Researchers measured NaCNO (R3m, 298.15 K) and found that its formation enthalpy is -405 kJ/mol.

Researchers measured Ag2SO4 (Fddd, 298.15 K) and found that its formation enthalpy is -716 kJ/mol.

When BeF2 (P3121, 298 K) is measured, the formation enthalpy is -1027 kJ/mol.

When OsS2 (Pa-3, 298 K) is measured, the formation enthalpy is -146.9 kJ/mol.

Researchers measured As2O3 (Fd-3m) and found that its formation enthalpy is -657.1 kJ/mol.

When CuN6 (Pnma) is measured, the formation enthalpy is 587.4 kJ/mol.

Researchers measured TbTe3 (Cmcm, powder, 298 K) and found that its formation enthalpy is -386.7 kJ/mol.

Researchers measured CuInS2 (I-42d) and found that its formation enthalpy is -221.7 kJ/mol.